It takes approximately 2.3 eV to lift an electron across the forbidden gap of KBa2SnS4Cl.

CsCdAuS2 has a 3.06 eV forbidden gap.

For RhAsS, Eg = 1.2 eV.

Tl3NbS4 is a semiconductor with a forbidden gap of about 2.58 eV.

CsGaSnS4 exhibits a forbidden gap of approximately 3.02 eV.

For Sb2S3, Eg = 1.7 eV.

MgMo6S8 is metallic, so its forbidden gap is 0 eV.

With a forbidden gap of about 2.1 eV, Na3VS4 is a semiconductor.

Cu0.675Ga0.62Ge0.365S2 has a 2.24 eV forbidden gap.

Cu2CdGeS2.4Se1.6's forbidden gap is approximately 1.75 eV.